Table 8. Band gap of some solids
Material	$E_g$ (eV)
Mn3SnC	0
Pb0.8Sn0.2S	1.22